In the laboratory, FeNi (P4/mmm, roughly, on a single crystal) shows an order-disorder temperature of 590 K.

According to lab measurements, AgCrS2 (R3m, where silver disorders over the tetrahedral holes) has an order-disorder temperature of 670 K.